Some typical values of the band-gap energy are 2.31 eV for Ba2YInSe5, 0.97 eV for Ba3SnSb2Se8, 2.08 eV for Li3Ge3Se6, 1.1 eV for CuSbSe2, 1.6 eV for Ba3Ta2Se9, 2.5 eV for MnSe, 0.3 eV for Bi2Te2Se, 2.35 eV for Cu3TaSe4, 1.63 eV for Ba(CuSe)2 and 3.49 eV for Pb2Se2O7.